ZnCe6Si2S14 (E_g = 1.8 eV) is a semiconductor.

For Zn0.05Cd0.95S, the band gap is 2.48 eV.